Band gap
- Hf₂Se₃S: 1.35 eV
- Al0.9In1.1Se3: 2.3 eV
- Sn₃Se₅S: 1.41 eV
- CuInS0.8Se1.2: 1.09 eV